BaV2SeO8 has a 2.13 eV band gap. Eg(V2PbO6) = 2.6 eV.